Table 3. Bandgap of some solids
Material	E_g (eV)
Re6Se8Cl2	1.58
Rb2TeCl6	2.38